Experimental results

[experimental] LaCuSeO (P4/nmm): unit cell = a = 4.067 Å, c = 8.801 Å
[experimental] MgH8Cl2O4 (P21/c, powder): unit cell = a = 5.9 Å, b = 7.271 Å, c = 8.42 Å
[experimental] Ba3Ge2B6O16 (P-1, 293 K): unit cell = 11.74 Å³ per atom
[experimental] Ba5Ga5Sn (P-6m2): unit cell = a = 5.995 Å, c = 10.86 Å
[experimental] YAsS (Pnma, powder): unit cell = a = 16.889 Å, b = 3.806 Å, c = 3.841 Å
[experimental] Na3ScF6 (P21/c): unit cell = a = 5.595 Å
[experimental] C9H8BrF3N2S (P21, 293 K): unit cell = 11.80 Å³ per atom
[experimental] Cu (Fm-3m, face-centered cubic, 300 K): unit cell = a = 3.615 Å